For OsAs₂, the bandgap is approximately 0.9 eV. Antimony tetroxide exhibits a bandgap of 3.26 eV. For Tl₂Mn₂O₇, the bandgap is 1.6 eV. Take the bandgap of Rb1.56Ni0.78Ti7.22O16 to be around 2.45 eV. Calcium metatantalate (CaTa₂O₆) has a wider bandgap (4.0 eV) than Ca₃Ti₂O₇ (3.94 eV). Take the bandgap of calcium metastannate (CaSnO₃) to be 4.4 eV. SrMnGe₂O₆ has a bandgap of 3.39 eV. YFO and CaTa₄O₁₁ have bandgaps of 2.6 and 4.4 eV, respectively.